The valence and conduction bands of MnSb2S4 are separated by 1.0 eV.

Another example is Si2Sb2Te5, with a band gap of 0.62 eV.

The band gap of USb2 is 0 eV, as it is metallic.

With a band gap of approximately 0.17 eV, Sb1.97Cr0.03Te3 is a narrow-gap material.